Measured properties

According to lab measurements, AsS (P21/c, drift, 298 K) has a hole mobility of 12 cm²/(V s).